How wide is the band gap in Ga0.51In0.49P? It's about 1.9 eV. Y3GaS6 is a semiconductor. Its band gap is 2.88 eV.